Band gap
- SiSn₂S₄: 2.0 eV
- BaZnSnSe₄: 1.88 eV
- Pb0.8Sn0.2S: 1.22 eV
- Cs2SnI5.28Cl0.72: 1.38 eV
- Tl0.8In0.8Sn0.2Se2: 1.79 eV
- Li₂CdSnSe₄: 2.2 eV